V3PN has a band gap of 0 eV. It is a metal. The band gap of dysprosium vanadate (3.72 eV) is narrower than that of ScV0.1P0.9O4 (4.24 eV). V3Ge2 is metallic, so its band gap is 0 eV. It takes approximately 1.8 eV to lift an electron across the band gap of cerium(III) vanadate (CeVO4). The band gap of V3Sn is 0 eV, as it is metallic.